CsBaAsS4
Bandgap: 2.91 eV

Cs2SnCl5.77Br0.23
Bandgap: 4.63 eV

CsPbBrCl2
Bandgap: 2.88 eV

BaPrCuS3
Bandgap: 2.1 eV